Cu2GeS0.6Se2.4 has a 1.07 eV forbidden gap.

Consider CsCu5S3, which has a forbidden gap of 1.41 eV.

How wide is the forbidden gap in Cu2BaSnSe2S2? It's approximately 1.63 eV.

CuTe2Cl's forbidden gap is approximately 1.2 eV.